The band gap of Y2Ta2O5N2 is around 2.2 eV. It takes approximately 0.99 eV to lift an electron across the band gap of Bi2OS2. For lithium carbonate, the band gap is approximately 7.5 eV. The band gap in calcium pyroniobate (Ca2Nb2O7) amounts to around 4.3 eV.